BiOBr0.125I0.875 is characterized by an energy gap of around 1.75 eV. What is the energy gap of NaI? It is 5.9 eV. The conduction band of SbSI lies about 1.84 eV above its valence band. How wide is the energy gap in AgI (wurtzite)? It's about 3.0 eV. What is the energy gap of Bi4O5I2? It is about 2.18 eV. The valence and conduction bands of BiSI are separated by around 1.63 eV. What is the energy gap of TeI (α)? It is around 1.32 eV. The energy gap of CsMoO3(IO3) is around 3.1 eV. Tl4PbI6 is a semiconductor with an energy gap of approximately 2.35 eV. How wide is the energy gap in Cs3Bi2I6Br3? It's 2.05 eV.